| formula | magnetic order, experimental |
|---|---|
| LaSiRu (P4/nmm, a Pauli paramagnet, by magnetic measurements) | none |
| DyCuSi (P63/mmc, by magnetisation measurements, at low temperature) | antiferromagnetic |
| NdN (Fm-3m, by neutron diffraction, on a powder) | ferromagnetic |
| EuAu5 (P6/mmm, at low temperature) | ferromagnetic |
| CsFe(MoO4)2 (P-3, with moments turned by 180° between neighbouring layers, at low temperature) | antiferromagnetic |
| Cu2V2O7 (C2/c, of the Cu moments, for Cu) | antiferromagnetic |
| DyMg2Cu9 (P63/mmc, by magnetic susceptibility, on a single crystal, at low temperature) | antiferromagnetic |
| Sm0.5La0.5Fe3(BO3)4 (R32, trigonal R32 borate) | antiferromagnetic |
| BaRhO3 (P63/mmc, from its Pauli paramagnetism) | none |
| DyVO3 (Pnma, of the V moments, in a G-type pattern, by neutron diffraction, on a single crystal, for V) | antiferromagnetic |
| CeRhIn4.9Sn0.1 (P4/mmm, tetragonal HoCoGa5-type) | antiferromagnetic |
| Fe2N0.72 (P6322, powder, hexagonal epsilon, 80 K) | ferromagnetic |
| AuGeNd (P63mc, by magnetic susceptibility, at low temperature) | antiferromagnetic |
| Ba(FeSb3)4 (Im-3, down to 2 K, by magnetisation measurements, on a polycrystal) | none |
| BaCoSO (Cmcm, orthorhombic, BaZnSO type, 100 K) | antiferromagnetic |
| NdMg2 (Fd-3m, by neutron diffraction, on a polycrystal) | ferromagnetic |
| YCo4Si (P6/mmm, powder, hexagonal CaCu5-type, 5 K) | ferromagnetic |
| ErGe2Pt (Immm, with only the Er at the 4i site ordered, at 1.5 K, by neutron diffraction and magnetometry) | antiferromagnetic |
| Sr2CrO3FeAs (P4/nmm, of the Cr moments, down to 1.8 K, by magnetic susceptibility, on a polycrystal, for Cr) | antiferromagnetic |
| PrPd2Ge2 (I4/mmm, ThCr2Si2-type tetragonal) | antiferromagnetic |
| NiMnSb (F-43m, half-Heusler, MgAgAs-type C1b) | ferromagnetic |
| Eu(PIr)2 (P3221, by magnetisation and heat capacity, on polycrystals and single crystals, at low temperature) | antiferromagnetic |
| CeSi2Pt (Cmcm, a spin-density wave, at 0.24 K, by neutron diffraction, on a single crystal) | antiferromagnetic |
| InPdTm (P-62m, at 1.72 K, by SQUID magnetometry, on a polycrystal) | antiferromagnetic |